| Crystal | Band gap (eV) |
|---|---|
| Cu2.06Zn1.02Ge0.57Si0.41Se4 | 1.54 |
| Mg2Ge0.6Si0.4 | 0.75 |
| Eu₂MnGe₂S₆O | 2.34 |
| germanium(II) selenide (GeSe) | 1.16 |
| Sr₂MnGe₂OS₆ | 3.2 |
| Sr₃GeOSe₄ | 3.52 |
| Sr₃GeOS₄ | 4.1 |
| SrGeO₃ (Pm-3m) | 2.7 |
| NbPtGe | 0 |
| Ba₃GeO | 0.58 |